Band gap
- CuInS₂: 1.53 eV
- Ba₂Cd₂Cu₂S₅: 2.21 eV
- CuAl: 0 eV
- BaCu₁₃: 0 eV
- Cu₂BaSnSe₂S₂: 1.63 eV
- Cu₇GeSe₅I: 1.37 eV